E_g(LiTaO3) = 4.7 eV. How wide is the bandgap in YTaO4? It's 5.1 eV.